Measurements on Cu2ZnSnSe3.88S0.12 (I-4, film, kesterite, external quantum efficiency) yield a band gap of 0.97 eV.
Measurements on Mg0.21Ni0.79O (Fm-3m, film, spectral photoconductivity) yield a band gap of 3.83 eV.
By experiment, one obtains for SnS0.4Se1.6 (P-3m1, piezoreflectance, 300 K) a band gap of 1.41 eV.
By experiment, one obtains for GaAs0.997N0.003 (F-43m, film, photoluminescence peak at 10-300 K, 0 K) a band gap of 1.45 eV.